LuMnSi (Pnma, for Mn, 2 K) was studied experimentally, and its ordered moment equals 2.2 μB.
As measured, KFeF3 (Pm-3m, for Fe) is found to have an ordered moment of 4.4 μB.
As measured, CuMnO2 (P-1, powder, triclinic, magnetically ordered, for Mn) is found to have an ordered moment of 3 μB.
Sr2CeIrO6 (P21/c, powder, for Ir, 4 K) was studied experimentally, and its ordered moment equals 0.5 μB.
As measured, NpGa3 (Pm-3m, for Np) is found to have an ordered moment of 1.5 μB.
As measured, DySbTe (P4/nmm, powder, ZrSiS/PbFCl type, for Dy, 1.8 K) is found to have an ordered moment of 7.6 μB.
As measured, CeMnAsO (P4/nmm, the upper end of a model-dependent range from 0.75, at 2 K, by neutron diffraction, on a powder, for Ce) is found to have an ordered moment of 0.81 μB.
Nd2NiO4 (P42/ncm, powder, low-temperature tetragonal (LTT) Ruddlesden-Popper, for Ni, 1.5 K) was studied experimentally, and its ordered moment equals 1.6 μB.
As measured, Y(Fe2Ge)2 (Pnnm, polycrystal, for Fe, 1.5 K) is found to have an ordered moment of 0.63 μB.
Ba3MnNb2O9 (P-3m1, powder, for Mn, 1.5 K) was studied experimentally, and its ordered moment equals 4.9 μB.
As measured, FePd3 (Pm-3m, ordered AuCu3 type, for Fe) is found to have an ordered moment of 2.7 μB.
Fe4Nb2O9 (P-3c1, antiferromagnetic, magnetic space group C2/c', for Fe, 5 K) was studied experimentally, and its ordered moment equals 3.5 μB.